For DyCrO3, the band gap is 3.28 eV.

What is the band gap of Sb1.97Cr0.03Te3? It is 0.17 eV.

LaCrGe3 is metallic, so its band gap is 0 eV.

PdCrO2 is a metallic conductor, and has no band gap.